Bandgap
- Li2HgSnSe4: 1.93 eV
- CuIn5Se8: 1.32 eV
- Tl4SnSe4: 1.5 eV
- BiCuSeO: 0.8 eV
- GaNb4Se8: 0.12 eV
- Na2GeSe3: 2.6 eV
- Ba(CuSe)2: 1.63 eV
- AgCd2GaSe4: 1.7 eV
- Sr0.25Pb1.75GeSe4: 1.45 eV
- RbHgSbSe3: 1.75 eV